CsHf0.5W1.5O6's gap is 3.5 eV. Cs2NaVCl6 is known to have a gap of approximately 2.64 eV. Cs2AgBr2I is a wide-gap material with a gap of approximately 3.53 eV. Cs2SnP2Se6's gap is about 2.06 eV.